{"formula": "NaF (Fm-3m, 82 K): Peak wavelength of the ultraviolet absorption band inside the gap of mercury-doped NaF assigned to neutral Hg0 atoms, with liquid-nitrogen cooling", "source": "measured", "value [nm]": 258}
{"formula": "TiAl (P4/mmm): Basal edge a of the four-atom face-centred L1_0 cell (sqrt(2) times the primitive a) of TiAl with 10.1 at.% Zr and 47.2 at.% Al, by synchrotron diffraction (laboratory XRD of the same sample is printed as 0.40397 nm); Zr-free TiAl has 0.4000 nm", "source": "measured", "value [nm]": 0.4078}
{"formula": "KTaO3 (Pm-3m, powder): Sr–O bond length of Sr on the Ta site (SrO6 octahedra) in Sr-doped KTaO3 particles, by EXAFS. It is an absolute length, not a change. Sr also occupies K sites in the same particles, with a longer Sr–O length of 0.27 nm", "source": "measured", "value [nm]": 0.24}